The band gap of Y3Ga5O12 is 6.6 eV.

In1.6Ga0.4HgSe4 is a semiconductor whose band gap is around 1.69 eV.

(Al0.11Ga0.89)2O3 is a wide-gap material with a band gap of 4.88 eV.

What is the band gap of Ga? It has none, as it is a metal.

CoGa2O4 has a band gap of 3.55 eV.

Consider (K3I)SmB12(GaS4)3, which has a band gap of 2.35 eV.

Consider CuGaS1.5Se0.5, which has a band gap of approximately 2.29 eV.

Zn2InGaO5 is a wide-gap material. Its band gap is around 3.23 eV.

CdGa4Sb4Te's band gap is around 0.8 eV.

Ga0.6In0.4Sb is a narrow-gap material. Its band gap is 0.4 eV.